Mn3TeO6 (R-3, 293 K) by measurement -> unit cell a = 8.87 Å, c = 10.67 Å, 12.1 Å³ per atom
TbFe4P12 (Im-3, powder) by measurement -> unit cell a = 7.79 Å
Mn2.7Ga (I4/mmm, 300 K) by measurement -> unit cell a = 3.91 Å, c = 7.12 Å
KLaSe2 (R-3m, powder) by measurement -> unit cell a = 4.41 Å, c = 22.78 Å
La0.8Sr0.2TiO3 (Pnma) by measurement -> unit cell c = 5.59 Å
HoCu5.67Ga6.33 (I4/mmm, 298 K) by measurement -> unit cell a = 8.6 Å, c = 5.17 Å
AgO (C2/c) by measurement -> unit cell 13.3 Å³ per atom
HgTe (F-43m) by measurement -> unit cell a = 6.47 Å, 33.9 Å³ per atom
InCuSeS (I-42d) by measurement -> unit cell a = 5.65 Å, c = 11.36 Å
VRhO4 (P42/mnm) by measurement -> unit cell a = 4.55 Å, c = 2.91 Å
ZnCr2S4 (Imma, powder, orthorhombically distorted spinel, 2 K) by measurement -> unit cell a = 7.05 Å, b = 7.07 Å, c = 9.98 Å
C3H7O4N (Pna21, 294 K) by measurement -> unit cell a = 10.33 Å, b = 6.32 Å, c = 8.52 Å, 9.3 Å³ per atom
HgP2H12C4S4O4 (P21/c, 296 K) by measurement -> unit cell 13.1 Å³ per atom
Ba0.9La0.1FeO2.71 (Pm-3m) by measurement -> unit cell a = 4.01 Å
BeH8N2F4 (Pnma, 200 K) by measurement -> unit cell a = 7.53 Å, b = 5.87 Å, c = 10.4 Å, 7.7 Å³ per atom
ReB2 (P63/mmc, powder, hexagonal ReB2 type) by measurement -> unit cell a = 2.9 Å, c = 7.48 Å
Tm10Co3In10 (Pbam, powder) by measurement -> unit cell a = 25.28 Å, b = 23.87 Å, c = 3.54 Å
C4H12N2Cl (P21/c, 100 K) by measurement -> unit cell 9.0 Å³ per atom
NaFeP2O7 (P21/c) by measurement -> unit cell 11.7 Å³ per atom
MoF6 (Pnma) by measurement -> unit cell a = 9.56 Å, b = 8.67 Å, c = 5.01 Å, 14.8 Å³ per atom
Li2ZnGe (F-43m) by measurement -> unit cell a = 6.14 Å
Nd3Cu4Sn4 (Immm, powder) by measurement -> unit cell a = 4.54 Å, b = 6.98 Å, c = 14.96 Å
Sn0.9Mn0.1O2 (P42/mnm, doped, rutile) by measurement -> unit cell a = 4.74 Å
CuP2H8CN2O5 (C2/c, 15 K) by measurement -> unit cell 9.7 Å³ per atom